Consider Y3GaO6, which has a forbidden gap of 5.49 eV.

YCoC has a forbidden gap of 0 eV. It is a metal.

The forbidden gap of Y2Ni7 is 0 eV, as it is metallic.

The forbidden gap of Xe is around 9.3 eV.

What is the forbidden gap of Ca3WO6? It is around 3.6 eV.

CsHf0.5W1.5O6 exhibits a forbidden gap of around 3.5 eV.